What is the gap of K₂Pb₃C₃O₉F₂? It is 4.32 eV.

V₅O₉ possesses a gap of approximately 0.2 eV.